{"formula": "Ru2CrSn (Fm-3m, powder)", "source": "measured", "unit cell": "a = 6.195 Å"}
{"formula": "K3N (P63/mcm)", "source": "measured", "unit cell": "a = 7.798 Å, c = 7.592 Å, 49.98 Å³ per atom"}
{"formula": "C4H8PONCl4 (P21/c, 298 K)", "source": "measured", "unit cell": "13.04 Å³ per atom"}
{"formula": "SnS (Pnma, orthorhombic, a, setting)", "source": "measured", "unit cell": "a = 4.329 Å"}